Cu1.92Zn0.98Ge0.18Si0.85Se4 is a semiconductor. Its gap is about 1.95 eV.

With a gap of around 4.9 eV, RbSc(SeO₃)₂ is a wide-gap material.

Another example is Tl₂Sn(AsSe₃)₂, with a gap of 1.08 eV.

The conduction band of Bi₂Se₃ lies about 0.27 eV above its valence band.